It takes approximately 0.68 eV to lift an electron across the band gap of GaAs0.25Sb0.75.

How wide is the band gap in Cs₂Ga₂S₅? It's 2.91 eV.